Rb₂CuCl₂Br₂
Gap: 1.88 eV

bismuth oxybromide (BiOBr)
Gap: 2.75 eV

caesium bromide (CsBr)
Gap: 7.3 eV

BiI0.3Br0.7
Gap: 0.2 eV

bismuth selenide bromide
Gap: 1.5 eV

Cs3Bi1.2Sb0.8Br9
Gap: 2.47 eV